Ba3Sc2Cu2Se2O5
Band gap: 3.09 eV

RbSc(SeO3)2
Band gap: 4.9 eV